The bandgap is 1.75 eV for Zr2.86N3.52O0.48, 5.1 eV for yttrium orthotantalate, 3.12 eV for Ti0.9532V0.0468O2, 4.74 eV for samarium oxychloride (SmOCl), 1.2 eV for FeZnMo3O8, 4.84 eV for RbH3(SeO3)2, 3.4 eV for Sb4Br2O5, 0.26 eV for MnO2 (β), 3.69 eV for NaEr(MoO4)2 and 4.02 eV for calcium pyroantimonate (Ca2Sb2O7).